Table 2. Band gap of some solids
Material	Eg (eV)
Ti0.993V0.007O2	3.18
VTa3S6	0